The forbidden gap of CuIn0.88Ga0.12Se2 is approximately 1.02 eV. Another example is Cu0.11Li0.89GaO2, with a forbidden gap of around 3.0 eV. The conduction band of Ba2ZnCu2(SeO)2 lies approximately 2.22 eV above its valence band. The valence and conduction bands of YCuOSe are separated by 2.58 eV.